| Crystal | $E_g$ (eV) |
|---|---|
| Ag₂ZnGeS₄ | 2.5 |
| Ag₂SrGeS₄ | 1.73 |
| NiS₂ | 0.27 |
| Pb₂GeS₄ | 2.29 |
| Y6Si2.5S14 | 2.4 |
| Cu2Sn0.5Si0.5S3 | 1.4 |